- LaVO4 (P21/c, powder): Highest Ce fraction x at which La1-xCexVO4 was found to stay single-phase monoclinic (monazite), by powder X-ray diffraction; monoclinic and tetragonal phases coexist for 0.2 < x < 0.5, and it is tetragonal from x = 0.5: value (experimental) 0.2 Ce fraction x of La sites